Table 9. Band gap of some solids
Material	Eg (eV)
YbVO4	3.79
YbAlO3	5.0